| Crystal | Eg (eV) |
|---|---|
| YC2 | 0 |
| Y2Mo4O15 | 3.5 |
| BaY2NiO5 | 2.3 |
| Cs2LiYBr6 | 5.7 |
| MgY6Si2S14 | 2.26 |
| YMnO3 | 1.28 |